Values from experiment

CoP3 (Im-3) | lab-measured | unit cell a = 7.711 Å, 14.33 Å³ per atom
CaSeO4 (I41/a) | lab-measured | unit cell a = 5.054 Å, c = 11.678 Å
GeO2 (P42/mnm) | lab-measured | unit cell a = 4.395 Å, c = 2.859 Å, 9.20 Å³ per atom
Cs2NiO2 (I4/mmm, powder, 298 K) | lab-measured | unit cell a = 4.407 Å, c = 13.561 Å
CuAlS2 (I-42d) | lab-measured | unit cell a = 5.323 Å
La11Ni4In9 (Cmmm, polycrystal) | lab-measured | unit cell c = 3.838 Å
NiV2O6 (P-1, powder) | lab-measured | unit cell a = 4.791 Å, b = 7.13 Å, c = 8.825 Å
Au (Fm-3m, 293 K) | lab-measured | unit cell a = 4.072 Å, 16.88 Å³ per atom
Sr3NaIrO6 (R-3c, K4CdCl6-type, hexagonal setting, 300 K) | lab-measured | unit cell a = 9.641 Å, c = 11.551 Å
Nb1.6Zr0.4AlC (P63/mmc) | lab-measured | unit cell a = 3.135 Å, c = 14 Å
LaP2 (Cc) | lab-measured | unit cell 22.77 Å³ per atom
K2BeC4O8 (Pnma) | lab-measured | unit cell a = 13.355 Å, b = 8.917 Å, c = 6.621 Å, 13.14 Å³ per atom
Pu0.98Ga0.02 (Fm-3m) | lab-measured | unit cell a = 4.621 Å
SiH14C4N2F6 (P-1, 296 K) | lab-measured | unit cell 8.58 Å³ per atom
Lu3Ge3Ir2 (Cmcm) | lab-measured | unit cell a = 4.265 Å, b = 10.191 Å, c = 13.989 Å, 19.00 Å³ per atom
H5C6NO3 (P21/c, 90 K) | lab-measured | unit cell 9.22 Å³ per atom